BiLa has an energy gap of 0 eV. It is a metal.

The valence and conduction bands of AgBi3S5 are separated by about 0.6 eV.

What is the energy gap of BiI3? It is 1.7 eV.

BiMnO3 has a 0.9 eV energy gap.

Bi2Te3 has an energy gap of 0.15 eV.

With an energy gap of around 2.75 eV, Bi2Sn2O7 is a semiconductor.

The energy gap in BiB2O4(OH) amounts to 4.28 eV.

YBi is a metallic conductor, and has no energy gap.

The energy gap in KBi3S5 amounts to 1.26 eV.

The accepted value for the energy gap of Si3(BiO3)4 is about 4.35 eV.